Experimental results

Cu2O (Pn-3m, film): Approximate shift to lower angle of the Cu2O (111) and (200) diffraction peaks (Cu K-alpha, near 36.6 and 42.6 degrees) with 2.3e21 N atoms per cm3, relative to an undoped film; positive means lower angle, that is, lattice expansion by measurement -> value 0.4 degrees 2theta